| Material | Eg (eV) |
|---|---|
| NbSi2 | 0 |
| PrSi2 | 0 |
| Cu6Si6O24H12 | 3.8 |
| MgSiP2 | 2.03 |